Reported measurements

Mo(BrO)2 (Cc, 295 K) was studied experimentally, and its unit cell equals a = 15.223 Å, b = 3.906 Å, c = 7.711 Å. Ba2SrIn2O6 (I4/mmm) was studied experimentally, and its unit cell equals a = 4.168 Å, c = 21.29 Å. TaSe1.65Te0.35 (R3m, 3-layer polytype) was studied experimentally, and its unit cell equals a = 3.465 Å, c = 19.59 Å. As measured, CsAs3O8 (C2/c, 293 K) is found to have a unit cell of 14.53 Å³ per atom. As measured, C9H8 (P21/c, 90 K) is found to have a unit cell of 9.49 Å³ per atom. As measured, MgSc (Pm-3m) is found to have a unit cell of a = 3.597 Å. C8H12 (C2/c, 103 K) was studied experimentally, and its unit cell equals c = 8.916 Å. CeSiNO2 (P63/mcm) was studied experimentally, and its unit cell equals a = 7.256 Å, c = 9.459 Å, 14.38 Å³ per atom. Na2Te3Mo3O16 (C2, 153 K) was studied experimentally, and its unit cell equals 13.95 Å³ per atom. SiC (P63mc, powder, 6H hexagonal, 300 K) was studied experimentally, and its unit cell equals a = 3.081 Å, c = 15.127 Å. LiCaN (Pnma) was studied experimentally, and its unit cell equals a = 8.471 Å, b = 3.676 Å, c = 5.537 Å. As measured, Fe7C3 (Pbca, orthorhombic, Pbca setting, 300 K) is found to have a unit cell of a = 11.979 Å, b = 4.519 Å, c = 13.767 Å. Hg3S2Cl2 (I213) was studied experimentally, and its unit cell equals a = 8.949 Å, 25.60 Å³ per atom. As measured, Nd2Si3Ni (P6/mmm) is found to have a unit cell of a = 4.042 Å, c = 4.163 Å. ZnSO4 (Pnma) was studied experimentally, and its unit cell equals a = 8.58 Å, b = 6.73 Å, c = 4.77 Å, 11.48 Å³ per atom. As measured, Pr3Tl (Pm-3m) is found to have a unit cell of a = 4.926 Å, 29.88 Å³ per atom.